{"formula": "Rb (Im-3m, 298.15 K)", "source": "lab-measured", "heat capacity [J/(mol K)]": 31.1}
{"formula": "AsI3 (R-3, 298.15 K)", "source": "lab-measured", "heat capacity [J/(mol K)]": 105.8}
{"formula": "BeO (P63mc, 298.15 K)", "source": "lab-measured", "heat capacity [J/(mol K)]": 25.6}
{"formula": "Ba2YNbO6 (Fm-3m, polycrystal, 300 K)", "source": "lab-measured", "heat capacity [J/(mol K)]": 204.9}
{"formula": "Li0.8Ag0.2InSe2 (Pna21, 295 K)", "source": "lab-measured", "heat capacity [J/(mol K)]": 98.96}
{"formula": "C4H9NO3 (P212121, 298.15 K)", "source": "lab-measured", "heat capacity [J/(mol K)]": 155.3}
{"formula": "PbMoO4 (I41/a, 298.15 K)", "source": "lab-measured", "heat capacity [J/(mol K)]": 119.7}
{"formula": "CaNaPO4 (Pna21, powder, beta, orthorhombic low-temperature phase, 298 K)", "source": "lab-measured", "heat capacity [J/(mol K)]": 126.8}
{"formula": "Al2Si2H4O9 (P1, powder, 298.15 K)", "source": "lab-measured", "heat capacity [J/(mol K)]": 246.8}
{"formula": "MgSiO3 (Pnma, 300 K)", "source": "lab-measured", "heat capacity [J/(mol K)]": 80.6}
{"formula": "C (Fd-3m, 298.15 K)", "source": "lab-measured", "heat capacity [J/(mol K)]": 6.1}
{"formula": "Be3Al2(SiO3)6 (P6/mcc, powder, 298.15 K)", "source": "lab-measured", "heat capacity [J/(mol K)]": 417.9}